compound	value (experimental) [1e-4 strain]
GaN (P63mc, film): Out-of-plane strain along [11-20] of GaN compressed in the (11-20) plane by -1.28e-3 along [1-100] and -7.02e-4 along [0001]; positive is tensile (uncertainty 0.6e-4)	8.88